The band gap is 3.8 eV for C8H6Cl2N2, 2.0 eV for calcium niobium oxynitride, 1.6 eV for Sr(ZnN)2, 3.4 eV for manganese carbodiimide (MnCN2), 2.5 eV for manganese germanium nitride, 2.09 eV for C16H24Br2Cl2CuN2, 5.1 eV for C4H10N2O4, 0 eV for V3N, 0.81 eV for C28H20F4N6 and 1.58 eV for C24H56BiI9N4.